BaRh2P2 is a metallic conductor, and has no gap.

CsBa2SnS4Cl exhibits a gap of around 2.6 eV.

The gap in BaMn2As2 amounts to approximately 0.86 eV.

What is the gap of Ba3S(GeOS3)? It is approximately 3.63 eV.

With a gap of approximately 3.58 eV, Ba0.75Sr1.25ZnWO6 is a wide-gap material.

The valence and conduction bands of Ba2YNbO6 are separated by 3.8 eV.